Consider CsNiCl3, which has a band gap of 3.51 eV.

Eg(Cs4PbI6) = 3.38 eV.

The band gap of Cs2AgTlBr6 is 0.95 eV.

Na2Cr3As3 is a metallic conductor, and has no band gap.